RbWTaO₆ and Sr₃MgSi₂O₈ have gaps of 3.8 and 5.96 eV, respectively.

Going from PbO₂ to Nd₂Hf₂O₇, the gap rises from 1.7 eV to 5.0 eV.

SrY₂O₄ is known to have a gap of 6.1 eV.

Zn₂Te₃O₈ is characterized by a gap of around 3.75 eV.

CdTiO₃ has a 2.8 eV gap.

It takes 5.68 eV to lift an electron across the gap of MgGeO₃.

Gd₂Sn₂O₇ ($E_g$ = 4.9 eV) is a wide-gap material.

The gap of Li₂ZrTeO₆ is about 4.06 eV.